Measured properties

| compound | lanthanide valence, experimental |
|---|---|
| YbCu2Si2 (I4/mmm, by hard x-ray photoemission, on a single crystal) | 2.8 |